YCo3B2 is a metallic conductor, and has no bandgap. The bandgap of AlBMo is 0 eV, as it is metallic.